Measured properties

C4H3BrCuN2 (P21/c, 296 K) by measurement -> unit cell 12.9 Å³ per atom
SmCuTeS (Pbca, 153 K) by measurement -> unit cell a = 7.52 Å, b = 12.64 Å, c = 7.53 Å, 22.4 Å³ per atom
Mg0.457Mn0.543SiN2 (Pna21, wurtzite-type superstructure, orthorhombic, 293 K) by measurement -> unit cell a = 5.28 Å, b = 6.5 Å, c = 5.04 Å
SrFe0.8Co0.2O3 (Pm-3m, 295 K) by measurement -> unit cell a = 3.85 Å
Sr4Bi6Se13 (P21/m, 293 K) by measurement -> unit cell 28.9 Å³ per atom
Li2U(MoO5)2 (P-1) by measurement -> unit cell a = 5.35 Å, b = 5.83 Å, c = 8.27 Å
As (R-3m, powder, 298 K) by measurement -> unit cell a = 3.76 Å, c = 10.55 Å
Cs3SrBiP4O14 (P212121, 293 K) by measurement -> unit cell a = 9.4 Å, b = 9.63 Å, c = 17.66 Å, 17.4 Å³ per atom
SiI4 (Pa-3) by measurement -> unit cell a = 11.99 Å, 43.0 Å³ per atom
EuCu1.75P2 (I4/mmm) by measurement -> unit cell a = 4.11 Å
Sr3SiO5 (P4/ncc) by measurement -> unit cell a = 6.95 Å, c = 10.76 Å, 14.4 Å³ per atom
H2C2N (Pna21, 222 K) by measurement -> unit cell a = 11.66 Å, b = 9.48 Å, c = 3.77 Å, 10.4 Å³ per atom
Pu5Pt3 (P63/mcm) by measurement -> unit cell a = 8.49 Å, c = 6.09 Å, 23.8 Å³ per atom
Na2ZrF6 (P21/c) by measurement -> unit cell 13.3 Å³ per atom
Sc0.98Er0.02AlO3 (Pnma, 295 K) by measurement -> unit cell c = 4.94 Å
NaH5C6SCl2O4 (P21/c, 100 K) by measurement -> unit cell 12.7 Å³ per atom
BaSnF4 (P4/nmm, powder, 298 K) by measurement -> unit cell a = 4.35 Å
La0.5Ce0.5Sn3 (Pm-3m) by measurement -> unit cell a = 4.75 Å
H4C6N3Cl (P-1, 100 K) by measurement -> unit cell 10.6 Å³ per atom
Cs2CoF6 (Fm-3m) by measurement -> unit cell a = 8.91 Å, 19.7 Å³ per atom
LiLa4AuO8 (Cmmm) by measurement -> unit cell a = 5.76 Å, b = 12.47 Å, c = 5.77 Å, 14.8 Å³ per atom
CaNi2Si2 (I4/mmm) by measurement -> unit cell a = 3.99 Å, c = 9.67 Å
C14H10CuN2O8 (P-1, 293 K) by measurement -> unit cell 9.5 Å³ per atom
Zn0.9943Mo0.0057O (P63mc, film) by measurement -> unit cell a = 3.26 Å, c = 5.21 Å